| Material | Band gap (eV) |
|---|---|
| Cu0.8Ag0.2In5S8 | 1.34 |
| Cu2ZnSn0.1Ge0.9S4 | 2.2 |
| Gd2CuO4 | 1.41 |
| CuTe2 | 0 |
| Cu2SrSiS4 | 3.04 |
| CuZr2 | 0 |